$E_g$(Ca3Al2Ge3O12) = 6.0 eV.

For Cu2GeS0.6Se2.4, $E_g$ = 1.07 eV.

For CeCrGe3, the band gap is zero.

CuLa3GeSe7's band gap is 2.0 eV.

The band gap in GeBi4Te7 amounts to 0.21 eV.

The conduction band of Pb2GeS4 lies 2.29 eV above its valence band.

LaPt2Ge2 has a band gap of 0 eV. It is a metal.

The band gap of Ru2Ge3 (high-temperature) is 0.34 eV.

For GeZr3, the band gap is zero.

For ErAgGe, the band gap is zero.